Some typical values of the gap are 3.83 eV for C2H8CdI2N4S2 and 0.63 eV for SrAlSiH.